Table 4. Bandgap of some solids
Material	$E_g$ (eV)
CsCdGdSe3	2.6
ZnCdSe2	2.1
Tl4CdI6	2.8
CdGa4Sb4Te	0.8
Cu2CdGeS0.8Se3.2	1.45
Cd0.9432Zn0.0568Te	1.55
BaCdGeSe4	1.77
CuCd2InSe4	1.05
Cd2P3Cl	1.87
CsCdDySe3	2.57